The valence and conduction bands of Ca₅In₂Sb₆ are separated by 0.64 eV.

The band gap of NaInS1.5Se0.5 is around 2.89 eV.

The band gap of AgIn₅Te₈ (alloy) is about 0.99 eV.

Ga1.2In0.8O3 ($E_g$ = 3.82 eV) is a wide-gap material.